CrBe12 is metallic, so its band gap is 0 eV. CrSb is metallic, so its band gap is 0 eV. CuSnCrS4 has a 0.9 eV band gap. CrFeO3 possesses a band gap of 1.67 eV. The band gap of Cr3Os is 0 eV, as it is metallic. DyCrO3 exhibits a band gap of 3.28 eV.